Bismuth zirconate (Bi₂Zr₂O₇) is known to have a band gap of 2.27 eV. The band gap in zirconium(IV) silicate (ZrSiO₄) amounts to 6.5 eV. It takes 5.3 eV to lift an electron across the band gap of BZO (BaZrO₃). RhZr is a metal, with no band gap. For Zr₇₅Rh₂₅, the band gap is zero. Eg(BaZr0.5Sn0.5O3) = 4.2 eV. Ti0.75Zr0.25 is a metallic conductor, and has no band gap. Zirconium monoarsenide (ZrAs) is a metallic conductor, and has no band gap. How wide is the band gap in NaZrCuSe₃? It's 1.0 eV. BaZr0.92Fe0.08O3 is a wide-gap material. Its band gap is about 3.2 eV.